Bandgap
- LiGa₂Rh: 0 eV
- Li₃AlP₂: 2.75 eV
- Li₂CdGeS₄: 3.15 eV
- LiLuF₄: 11.0 eV
- LiGaTe₂: 2.31 eV
- Li₂SrMn₂N₂: 0 eV